Q: What unit cell has been measured for GeS2 (I-42d)?
A: a = 5.48 Å, c = 9.14 Å, 22.9 Å³ per atom.

Task: give the experimental result for Ni0.4Co1.6B (I4/mcm, nanostructure, 293 K).
Answer: unit cell a = 5.01 Å, c = 4.21 Å

Task: give the experimental result for Mg3Al2Si3O12 (Ia-3d, 30 K).
Answer: unit cell a = 11.44 Å, 9.4 Å³ per atom

Q: What unit cell has been measured for CaH13C3PO11 (P21, 85 K)?
A: 9.3 Å³ per atom.